Table 1. Band gap of some solids
Material	Eg (eV)
Cu2BaSnS4	1.95
BaScCuS3	2.06
Ba2CdTeO6	3.3
CrBe12	0